ZnDy2S4's band gap is 3.1 eV. UAsS is a metal (E_g = 0 eV).